Eg(TlBr) = 2.68 eV. Ag6PS5Br is known to have a band gap of 1.95 eV. The band gap of K2PdBr4 is around 1.82 eV. CuBr is a semiconductor with a band gap of around 2.99 eV. The band gap of BiTeBr is about 0.62 eV. Cs2SnBr4.25Cl1.75's band gap is approximately 3.33 eV.